Values from experiment

As2Se3 (P21/c): Fraction of S on its preferred Se site (X1, in the helical chain, with the widest As-X-As angle) in As2.04Se2.25S0.71, against 0.21 on the other chain site and 0.11 on the site bridging the chains | lab-measured | value 0.39 site fraction
Ba5Nb4O15 (P-3m1, powder, 293 K): Fraction of the outer octahedral sites (2c, next to the empty octahedral layer) occupied by Ta when one Nb in four is replaced (Ba5Nb3TaO15, grown at 1000 °C); a random distribution would give 0.25, so Ta avoids this site | lab-measured | value 0.142 site fraction
Ta3AlC2 (P63/mmc, powder): Fraction of the outer metal sites (4f, next to the Al layers) still held by Ta in (Ta0.38Ti0.62)3Al0.81C2, against 0.466 on the central metal layer: Ti replaces Ta preferentially in the outer layers | lab-measured | value 0.34 site fraction